Eg(Ba₃LaNb₃O₁₂) = 4.07 eV.

The energy gap is 3.8 eV in BaS, against 0.41 eV in BaMn₂Sb₂.

The valence and conduction bands of BaZnSnSe₄ are separated by around 1.88 eV.

Eg(Ba₂PbO₄) = 1.7 eV.

Ba₃Ir₄Ge₁₆ has an energy gap of 0 eV. It is a metal.

For BaTiO₃, the energy gap is 3.22 eV.

Ba₂SrSc₂Cu₂S₂O₅'s energy gap is 3.12 eV.

The conduction band of BaSe lies 3.7 eV above its valence band.

BaF₂ is an insulator with an energy gap of about 10.59 eV.